Band gap
- NaInS0.5Se1.5: 2.48 eV
- LaMo6S8: 0 eV
- Pb3.0SBr1.2I2.8: 2.26 eV
- Ba2SrSc2Cu2S2O5: 3.12 eV
- Li4CdSn2S7: 2.59 eV
- As2S3: 2.5 eV